Band gap
- Sr2SnS5: 2.38 eV
- tritin tetraoxide: 2.9 eV
- Ga2SnTa5: 0 eV
- SnS1.25Se0.75: 1.71 eV
- RhSn2: 0 eV
- Cs2SnI2Cl2: 2.62 eV
- SnS1.88Se0.12: 2.01 eV
- Tl2SnTe5: 0.25 eV
- PdSn2: 0 eV
- BaCu2Ge0.3Sn0.7Se4: 1.57 eV